Consider Pb0.85Sn0.15Te, which has a band gap of 0.11 eV.

The band gap of Ti0.99Sn0.01O2 is around 3.32 eV.

Ge0.914Sn0.086 (Eg = 0.59 eV) is a semiconductor.

How wide is the band gap in Sn(IO₃)₄? It's 3.96 eV.

RhSn₂ is a metallic conductor, and has no band gap.

SnSe's band gap is 0.9 eV.

Eg(LiLa₃SnS₇) = 2.4 eV.

Consider Si0.096Ge0.882Sn0.022, which has a band gap of 0.74 eV.

NpRh₂Sn has a band gap of 0 eV. It is a metal.

BaZnSnS₄ is a wide-gap material with a band gap of 3.25 eV.